Reported measurements

composition, source, value [meV per unit x]
"In2O3 (Ia-3): Slope of the dipole-allowed optical absorption onset (about 3.8 eV in In2O3) with Ga cation fraction x in bixbyite (In1-xGax)2O3, for x = 0 to 0.1; positive means the onset rises with Ga", lab-measured, 1450